Table 9. Bandgap of some solids
Material	E_g (eV)
C8Cs	0
KC6	0
PuB2C	0
C14H8S2	3.25
Sc3NiC4	0
lutetium dicarbide	0